Energy gap
- Cu2SrGeS4: 2.8 eV
- UAgCu4: 0 eV
- Cu6GeWSe8: 1.59 eV
- Cs4CuSb2Cl12: 1.0 eV
- Cu2BaSnS4: 1.95 eV
- NbCu3Se4: 2.14 eV